Some typical values of the energy gap are 0.2 eV for BiI0.3Br0.7 and 5.93 eV for KZn2BO3Br2.